Table 3. Bandgap of some solids
Material	$E_g$ (eV)
SnPbO₃	2.8
baria (BaO)	4.0
Bi₃SbO₇	2.71
yttrium oxyorthosilicate	6.69
calcium ruthenium trioxide	0
Ba₃In₂Ag₂Se₂O₅	1.44
stannic iodate (Sn(IO₃)₄)	3.96
Na₃BiO₄	2.61
Sr₅Nb₄O₁₅	4.04
tellurium dioxide (TeO₂)	3.8